Values from experiment

[measured] SiO2 (P3221, 295 K): Number of unpaired electrons (spin S = 1/2) on the E'4 centre, one hydrogen atom in an oxygen vacancy, in alpha-quartz: value = 1 unpaired electron per centre